The forbidden gap is 1.0 eV for Cu2ZnSnSe4, 2.02 eV for K4Hf3Se14, 1.56 eV for BaHgSe2, 1.7 eV for Tl4SiSe4, 0 eV for LaMo6Se8, 1.7 eV for AgCd2GaSe4, 0.97 eV for SnSe0.67S0.3I0.03, 0 eV for Rb3Cu8Se6, 0.9 eV for FeSe2 and 2.0 eV for CuLa3GeSe7.